compound & method & unit cell \\
\hline
Na2Al2Si3H4O12 (Fdd2) & experiment & a = 18.307 Å, b = 18.623 Å, c = 6.587 Å, 12.21 Å³ per atom \\
RbCaZrF7 (Cmcm, powder) & experiment & a = 6.863 Å \\
Ga4SnS7 (Pc, 293 K) & experiment & 22.91 Å³ per atom \\
C11H7N (P21, 100 K) & experiment & 10.20 Å³ per atom \\
KAsSe2 (P1) & experiment & 30.79 Å³ per atom \\
LuH9C5N2O8 (C2, 293 K) & experiment & 9.54 Å³ per atom \\
Cs2TlBr5 (Pnma) & experiment & a = 13.302 Å, b = 7.77 Å, c = 23.492 Å, 37.94 Å³ per atom \\
C6H4N3Cl (Fdd2, 293 K) & experiment & a = 14.264 Å, b = 22.802 Å, c = 8.226 Å, 11.94 Å³ per atom \\